CaAl4O7 (C2/c, 298 K) | lab-measured | formation enthalpy -4026 kJ/mol
RbReO4 (I41/a) | lab-measured | formation enthalpy -1108 kJ/mol
MgO (Fm-3m, powder) | lab-measured | formation enthalpy -600 kJ/mol
CsI3 (Pnma, 298.15 K) | lab-measured | formation enthalpy -361.9 kJ/mol
Cu3AsS4 (Pmn21, powder, 298 K) | lab-measured | formation enthalpy -172.2 kJ/mol
SrH2 (Pnma, at 298 K) | lab-measured | formation enthalpy -180 kJ/mol
In7Pd3 (Im-3m, 300 K) | lab-measured | formation enthalpy -430 kJ/mol
U3Si2 (P4/mbm, give or take 0.032, by high-temperature drop calorimetry) | lab-measured | formation enthalpy -166 kJ/mol
FeN0.91 (F-43m, 298 K) | lab-measured | formation enthalpy -47 kJ/mol
CaSi2O5 (P-1, by high-temperature oxide melt calorimetry) | lab-measured | formation enthalpy -2483 kJ/mol
Er0.75Yb0.25PO4 (I41/amd, 298 K) | lab-measured | formation enthalpy -1969 kJ/mol
ScNi (Pm-3m, give or take 0.024, by direct synthesis calorimetry) | lab-measured | formation enthalpy -89.3 kJ/mol
PuO2 (Fm-3m, 298 K) | lab-measured | formation enthalpy -1056 kJ/mol
Rb4CdCl6 (R-3c, by solution calorimetry) | lab-measured | formation enthalpy -2180 kJ/mol
CH2N4 (P1) | lab-measured | formation enthalpy 237.1 kJ/mol
IrSb3 (Im-3, powder) | lab-measured | formation enthalpy -182 kJ/mol
CsH (Fm-3m, powder) | lab-measured | formation enthalpy -54.21 kJ/mol
FeTiO3 (R-3, 298 K) | lab-measured | formation enthalpy -1237 kJ/mol
Na4NpO5 (I4/m, 298.15 K) | lab-measured | formation enthalpy -2300 kJ/mol
HfO2 (P21/c, 298 K) | lab-measured | formation enthalpy -1117 kJ/mol
Au2Pb (Fd-3m, 298 K) | lab-measured | formation enthalpy -9.3 kJ/mol
ZrS3 (P21/m, powder) | lab-measured | formation enthalpy -619.8 kJ/mol
Li2TiO3 (C2/c, 298.15 K) | lab-measured | formation enthalpy -1671 kJ/mol
NiI2 (R-3m, at 298 K, from a review of thermodynamic data) | lab-measured | formation enthalpy -96.4 kJ/mol